The conduction band of barium magnesium tetrafluoride (BaMgF4) lies 9.5 eV above its valence band. Barium bismuth titanate possesses a bandgap of 3.3 eV. BaIn2Se4 has a 2.62 eV bandgap. Ba2FeBiS5 is characterized by a bandgap of 1.28 eV. The valence and conduction bands of Ba3SiO are separated by 0.62 eV. The valence and conduction bands of barium pyrovanadate (Ba2V2O7) are separated by around 3.09 eV. Ba2Hf0.96Zr1.04S6 is a semiconductor with a bandgap of 1.92 eV. Ba2In2Si3O10S exhibits a bandgap of around 4.64 eV. Ba3Ir4Ge16 is a metal, with no bandgap. With a bandgap of 3.35 eV, Ba0.4Sr0.6Nb2O6 is a wide-gap material.